CuCr₂S₄ has no band gap: it is a metal.

Take the band gap of Cu₃YS₃ to be about 1.78 eV.

For Cu(OH)Cl, Eg = 2.4 eV.

Consider Cu₃ScS₃, which has a band gap of around 1.86 eV.

CuBi₂O₄ possesses a band gap of approximately 1.75 eV.

For In2Cu0.9AgTe4, Eg = 0.89 eV.